Reported measurements

composition	value (experimental) [muB]
Fe5Si3 (P63/mcm, powder, 77 K): Ordered moment of a Mn atom on the 6g site, parallel to the Fe moments, in ferromagnetic MnFe4Si3 (Fe5Si3 with 20% of its Fe replaced by Mn) at 77 K	1.2
MnSi (P213, 4.2 K): Saturated moment per Mn atom at 4.2 K under a hydrostatic pressure of 3.6 kbar (0.389 muB at ambient pressure)	0.374
Ca2CoTeO6 (P21/c, powder, 2.2 K): Ordered magnetic moment per Co2+ ion in the canted antiferromagnetic state (propagation vector k = 0) of Ca2CoTeO6, from neutron powder diffraction down to 2.2 K; uncertainty 0.03 muB	2.37
CsVI3 (P63/mmc): Low-temperature ordered magnetic moment per V atom in antiferromagnetic CsVI3 (spins antiparallel along the c-axis chains, 120° triangular arrangement within each V plane), against 3 muB for a full S = 3/2 moment	1.64
CeB6 (Pm-3m, powder, 1.4 K): Antiferromagnetically ordered moment per rare-earth site (average over Ce and Nd) at about 1.4 K in Ce0.5Nd0.5B6, with 50% of Ce replaced by Nd, as the vector sum of the incommensurate and (0,0,1/2) components (each uncertain by 35-50%)	0.62
Mn3GaC (Pm-3m, powder, 4.2 K): Saturation moment per Mn atom at 4.2 K in the ferromagnetic state (Mn spins parallel), induced from the antiferromagnetic ground state by a high magnetic field	1.1
Co4N (Pm-3m, film, 10 nm, 100 K): Site-averaged total (spin plus orbital) moment per Fe atom in Co3FeN (one Co in four replaced by Fe, spread over corner and face-centre sites) at 100 K, parallel to the Co moments	2.17
Cr2CdO4 (Fd-3m, 1.8 K): Net magnetization per Cr atom of CdCr2O4 on the field-induced plateau from 28 T to about 60 T, where three Cr spins in four point along the field and one against it; this is half the moment with all Cr spins parallel	1.5
La(MnGe)2 (I4/mmm, powder, 2 K): Total ordered moment per Mn atom in the conical ground state of LaMn2Ge2 (ferromagnetic along c, antiferromagnetic spiral within the Mn planes), at 2 K	3.06
Fe4N (Pm-3m, powder): Ordered moment of the cube-corner Fe atom (Wyckoff 1a) in ferromagnetic Fe4N, parallel to the face-centre Fe moments	2.98
SrFeO3 (Pm-3m, 4 K): Approximate saturation moment per formula unit (one Fe) of SrFeO3 at 4 K with the spins forced parallel (field-induced ferromagnetic state) by 38 T along [111]; the zero-field state is helical	3.5